Table 3. Gap of some solids
Material	$E_g$ (eV)
NaBrO₃	4.85
Na₈Mn₂(Ge₂Se₆)₂	1.95
Hg₂Na	0
Na₂ZnGe₂Se₆	2.36
Na₆CdS₄	2.92
NaH₄C₃N₃O₄	5.06